Uranium tetraboride is a metallic conductor, and has no band gap.

Uranium diarsenide is a metal ($E_g$ = 0 eV).

UIn3 has no band gap: it is a metal.

What is the band gap of UAu2Si2? It has none, as it is a metal.